Measured properties

compound, source, core-level binding energy [eV]
"LaFe4P12 (Im-3, for the 2p3/2 line, counted from the Fermi level, by x-ray photoemission, on a powder, for P)", measured, 129.3